What is the bandgap of BaZn(SeO₃)₂? It is 3.8 eV.

The conduction band of Sr₁₈Ge₉O₅S₃₁ lies approximately 3.61 eV above its valence band.

The conduction band of LiIn(IO₃)₄ lies about 4.27 eV above its valence band.

Going from BiZn₂VO₆ to SrTi(PO₄)₂, the bandgap rises from 2.4 eV to 3.6 eV.

Sr₃Fe₂Cl₂O₅ exhibits a bandgap of approximately 2.2 eV.

It takes 6.0 eV to lift an electron across the bandgap of lanthanum scandium oxide.

For stannous oxide, the bandgap is 0.7 eV.

Consider Zn₂InGaO₅, which has a bandgap of approximately 3.23 eV.

Sodium niobate (NaNbO₃) exhibits a bandgap of 3.4 eV.